What is the band gap of TiIrSb? It is about 2.4 eV. Ti₃Bi has a band gap of 0 eV. It is a metal. TiSe₂'s band gap is 0.08 eV. LiCu₃TiSe₄ is known to have a band gap of 1.86 eV.